The band gap is 2.53 eV in LaS0.813Se0.187F, against 1.56 eV in thallium antimony disulfide (TlSbS₂).

How wide is the band gap in BiCuOS0.5Se0.5? It's approximately 0.89 eV.

Ag₂BaSiS₄ is known to have a band gap of 2.2 eV.

Consider SnS1.74Se0.26, which has a band gap of 1.92 eV.

What is the band gap of NiNb₃S₆? It has none, as it is a metal.

The valence and conduction bands of KSb₅S₈ are separated by about 1.82 eV.

The valence and conduction bands of CdGaInS₄ are separated by 2.58 eV.

K₃Sm(AsS₄)₂ is known to have a band gap of 2.2 eV.

For BaHf0.45Zr0.55S3, Eg = 1.88 eV.